Cs3Bi2Br6.75Cl2.25 is characterized by a bandgap of 2.67 eV.

The bandgap in K2CsSb amounts to approximately 1.0 eV.

Cs2In2Cl6 has a 3.0 eV bandgap.

Another example is CsAl0.33W1.67O6, with a bandgap of 3.5 eV.

Cs2Sb2Sn3S10 (Eg = 2.34 eV) is a semiconductor.

CsCdAuS2 is a wide-gap material. Its bandgap is about 3.06 eV.